Values from experiment

formula & method & unit cell \\
\hline
K2FeCuC6N6 (P-1) & experiment & 15.84 Å³ per atom \\
AuI (P42/ncm) & experiment & a = 4.35 Å, c = 13.73 Å, 32.48 Å³ per atom \\